Measured properties

[measured] MgO (Fm-3m): change of the refractive index at 587.6 nm when hydrostatic pressure is raised from 1 bar to 961 bar (negative: the index falls), at 298 K, reproducible to 2e-5: value = -17 × 10⁻⁵
[measured] SiO2 (P3121): change of the extraordinary refractive index at 587.6 nm when hydrostatic pressure is raised from 1 bar to 962 bar (negative: the index falls), at 298 K, reproducible to 2e-5: value = 107 × 10⁻⁵
[measured] KBr (Fm-3m): change of the refractive index at 587.6 nm when hydrostatic pressure is raised from 1 bar to 966 bar (negative: the index falls), at 298 K, reproducible to 2e-5: value = 227 × 10⁻⁵
[measured] Al2O3 (R-3c): change of the extraordinary refractive index at 587.6 nm when hydrostatic pressure is raised from 1 bar to 958 bar (negative: the index falls), at 298 K, reproducible to 2e-5: value = -14 × 10⁻⁵